The band gap is 0 eV for PtCoO2, 2.92 eV for Na2CaV4O12, 2.79 eV for LaBi2ClO4 and 2.24 eV for divanadium pentoxide.